LaRhIn5 has no band gap: it is a metal.

GdRh3B is a metal, with no band gap.

La2Rh3Ge5 is a metal ($E_g$ = 0 eV).

UAlRh is a metal, with no band gap.

RhSeCl possesses a band gap of approximately 1.4 eV.

URh2Ge2 is metallic, so its band gap is 0 eV.

For B2LaRh3, the band gap is zero.

For rhodium(III) sulfide (Rh2S3), the band gap is around 0.8 eV.

What is the band gap of EuRhIn? It has none, as it is a metal.

RhV3 has no band gap: it is a metal.